Hg3AsSe4I exhibits a band gap of 2.13 eV. Sn4As3 is metallic, so its band gap is 0 eV.